With a forbidden gap of 4.42 eV, Rb2SnCl6 is a wide-gap material.

Consider Cs4MnSb2Cl12, which has a forbidden gap of approximately 2.98 eV.

Ag6PS5Cl has a 2.01 eV forbidden gap.

CrOCl has a forbidden gap of 2.8 eV.